Experimental results

- InGaN2 (P63mc, film): Rise of the optical absorption edge (band gap) with hydrostatic pressure up to 10 GPa, dE/dp; positive means the gap widens. Approximate value for InGaN epilayers with about 40% indium on the cation sites (In0.4Ga0.6N): value (measured) 30 meV/GPa
- YVO4 (I41/a): Pressure coefficient dEg/dP of the band gap with no Y replaced by Lu (x = 0, scheelite-type YVO4), above about 7.5 GPa; negative means the gap narrows on compression; the fully substituted end member, scheelite-type LuVO4, gives -19.7 meV/GPa in the same study: value (measured) -6.3 meV/GPa
- AlN (P63mc): Hydrostatic pressure coefficient dEg/dP of the direct band gap of wurtzite AlN, from the absorption edge up to 2.7 GPa at room temperature (positive: the gap widens under compression; uncertainty 1 meV/GPa): value (measured) 49 meV/GPa
- NiWO4 (P2/c, powder): Slope dEg/dP of the fundamental band gap of wolframite NiWO4 (3.00 eV at zero pressure, taken as indirect) under hydrostatic, not uniaxial, pressure; linear fit from 0 to 20 GPa, uncertainty 1 meV/GPa. Negative means the gap narrows on compression: value (measured) -13 meV/GPa
- InN (P63mc, 295 K): Hydrostatic pressure coefficient dEg/dP of the fundamental band gap of wurtzite InN, from absorption edges extrapolated to zero electron density (positive: the gap widens under compression): value (measured) 32 meV/GPa
- MgZnO2 (P63mc, nanostructure): Pressure coefficient of the ultraviolet near-band-edge photoluminescence energy of wurtzite Mg0.15Zn0.85O nanocrystallites (15% Mg on the cation sites, not 50%), up to 7 GPa; positive means the emission moves to higher energy on compression (ZnO in the same study: 23.6 meV/GPa): value (measured) 27.1 meV/GPa
- ZnTe (F-43m, 295 K): Pressure coefficient of the ionisation energy of the deep acceptor (about 170 meV at ambient pressure) in compensated p-type zincblende ZnTe, from the rise in Hall hole concentration between 0 and 5 GPa; negative means the level moves towards the valence band under compression: value (measured) -11 meV/GPa
- GaN (P63mc, film): Linear hydrostatic pressure coefficient dEg/dp of the band gap of free-standing wurtzite GaN, from photoluminescence (positive: the gap widens under compression): value (measured) 41.4 meV/GPa